Fe (Im-3m, film, (110) face): Excess magnetic moment of a free Fe(110) surface over bulk Fe, in units of the moment of one bulk-like atomic layer (positive means enhanced; uncertainty 0.16) by measurement -> value 0.39 monolayer equivalents